Reported measurements

[experimental] Nb (Im-3m): Activation energy for diffusion of dilute interstitial C in bcc niobium (migration barrier per mole of C, positive), from an Arrhenius fit over 930 to 1800 °C: value = 37.9 kcal/mol
[experimental] GaSb (F-43m): Regular-solution interaction parameter Omega for In replacing Ga in zinc-blende Ga(1-x)In(x)Sb, with mixing enthalpy = Omega x(1-x) per mole of formula units relative to GaSb and InSb; positive means mixing costs energy. Indirect estimate from the measured solidus and liquidus, the higher of two quoted values: value = 1.9 kcal/mol
[experimental] InP (F-43m): Interaction parameter Omega of the InP-GaP solid solution at x = 0.5, with mixing enthalpy = Omega x(1-x) per mole of cation-anion pairs (positive means endothermic); indirect, from measured liquidus and solidus lines, last of four quoted determinations: value = 3.25 kcal/mol
[experimental] ZrC (Fm-3m, powder): Regular-solution interaction energy for mixing Zr and Hf on the metal sublattice of rock-salt (Zr,Hf)C, E(Zr-Hf) minus the mean of E(Zr-Zr) and E(Hf-Hf), from activity ratios near 2500 K at Hf fractions 0.2 to 0.8. Positive means mixing costs energy, the excess being x(1-x) times this value; uncertainty 0.3 kcal/mol: value = 1.9 kcal/mol
[experimental] CuI (P-3m1, 643.9 K): Enthalpy of transition from zinc-blende CuI to the hexagonal (P-3m1) beta phase at 643.9 K and ambient pressure, H(beta) minus H(zinc blende) per mole of CuI; positive means zinc blende is lower: value = 1.18 kcal/mol
[experimental] BeO (P63mc, powder, 2380 K): Enthalpy of the transition from wurtzite (alpha) BeO to tetragonal P42/mnm (beta) BeO at about 2107 °C, H(beta) minus H(alpha) per mole of BeO; positive means the beta phase lies higher (uncertainty about 18%): value = 1.3 kcal/mol
[experimental] GaP (F-43m): Interaction parameter Ω of GaP-GaAs solid solutions, with mixing enthalpy = Ω x(1-x) and positive meaning endothermic; one of four model-dependent literature fits to measured phase boundaries: value = 1.258 kcal/mol